SrNb2O6
Forbidden gap: 4.18 eV

LiNb0.11Ta0.89O3
Forbidden gap: 4.01 eV

InOOH
Forbidden gap: 3.7 eV

KCa2Nb3O10
Forbidden gap: 3.5 eV

Ba2In2Si3O10S
Forbidden gap: 4.64 eV

Pb2Se2O7
Forbidden gap: 3.49 eV

Tb2O3
Forbidden gap: 3.8 eV

PbSbO2Br
Forbidden gap: 2.67 eV

CsB3O5
Forbidden gap: 7.42 eV

ZnFe2O4
Forbidden gap: 1.9 eV